Measured properties

## Ca1.000Mg0.002Mn0.001Fe0.001Al0.004Ti0.001Si0.994O3 (P-1, 293 K)
Measured results
unit cell: a = 7.92 Å, b = 7.32 Å, c = 7.07 Å

## KRb2ScF6 (P21/c, 150 K)
Measured results
unit cell: 18.2 Å³ per atom

## MgC2O4N8H10 (P21/c, 173 K)
Measured results
unit cell: 9.2 Å³ per atom

## SrTb2O4 (Pnma, powder, CaFe2O4-type orthorhombic, Pnam setting, 300 K)
Measured results
unit cell: a = 10.1 Å, b = 12 Å, c = 3.45 Å

## Cr1.2V1.8Ga (Pm-3n)
Measured results
unit cell: a = 4.74 Å

## TlBiS2 (R-3m, 295 K)
Measured results
unit cell: a = 4.1 Å, c = 21.87 Å, 26.6 Å³ per atom

## Tl2Sn(AsS3)2 (P-3, 293 K)
Measured results
unit cell: c = 7.19 Å

## Eu2GeS4 (P21/m)
Measured results
unit cell: 24.6 Å³ per atom

## Sr2PdO3 (Immm, powder, orthorhombic Sr2CuO3 type, 295 K)
Measured results
unit cell: a = 3.98 Å, b = 3.53 Å, c = 12.82 Å

## Bi0.5Sb1.5Te3 (R-3m)
Measured results
unit cell: a = 4.31 Å, c = 30.49 Å

## Se (P21/c, 299 K)
Measured results
unit cell: 29.8 Å³ per atom

## Cu0.6Ni0.4 (Fm-3m, nanostructure, 303 K)
Measured results
unit cell: a = 3.58 Å

## Sr2NiWO6 (I4/m)
Measured results
unit cell: a = 5.56 Å, c = 7.91 Å, 12.2 Å³ per atom

## PbTe (Fm-3m)
Measured results
unit cell: a = 6.45 Å

## InBi (P4/nmm)
Measured results
unit cell: a = 5 Å, c = 4.77 Å, 29.9 Å³ per atom

## TmRh4Ge2 (Pnma)
Measured results
unit cell: a = 11.31 Å, b = 4.17 Å, c = 9.08 Å

## Er2InRu (P4/mmm, 293 K)
Measured results
unit cell: a = 3.45 Å, c = 7.51 Å, 22.3 Å³ per atom

## Ti1.036Fe0.964H1.7 (Cmmm)
Measured results
unit cell: c = 2.83 Å

## TiClO (Pmmn, powder, 295 K)
Measured results
unit cell: a = 3.35 Å

## CH2P3N2Cl11 (P21/c, 150 K)
Measured results
unit cell: 23.0 Å³ per atom

## Gd2FeSbO7 (Fd-3m, powder, cubic pyrochlore, 295 K)
Measured results
unit cell: a = 10.28 Å

## RbYbF3 (Pm-3m)
Measured results
unit cell: a = 4.53 Å

## Cs2UCl6 (P-3m1)
Measured results
unit cell: a = 7.49 Å, c = 6.04 Å, 32.6 Å³ per atom

## Cs2ZrF6 (P-3m1)
Measured results
unit cell: a = 6.41 Å, c = 5.01 Å, 19.8 Å³ per atom